Table 2. Gap of some solids
Material	Eg (eV)
Bi2W2O9	3.0
Cs2WO1.3Cl4.7	1.35
tungsten hemiboride (W2B)	0
RuW	0